Reported measurements

Experiment gives PrRuGe (P4/nmm, for Pr) an ordered moment of 2.4 μB.